Table 2. Band gap of some solids
Material	E_g (eV)
BaNbO₂N	1.7
Nb₃Ga	0
NbSe₂	0
YbNbO₄	4.9
Nb₃Sb	0
Hf0.75Nb0.25	0